The band gap is 2.05 eV for iron orthoniobate, 0.92 eV for iron ditelluride, 1.75 eV for Lu0.5Sc0.5FeO3, 0 eV for iron monostannide (FeSn), 0 eV for Zr2Fe and 1.28 eV for Ba2FeBiS5.